Thorium has an energy gap of 0 eV. It is a metal.

For Fe3Th7, the energy gap is zero.